osmium diphosphide
Band gap: 1.2 eV

LaZn3P3
Band gap: 0.4 eV

yttrium phosphide (YP)
Band gap: 1.0 eV

Cu6PS5Cl
Band gap: 2.22 eV

TlErP2Se6
Band gap: 2.13 eV

magnesium germanium diphosphide
Band gap: 2.0 eV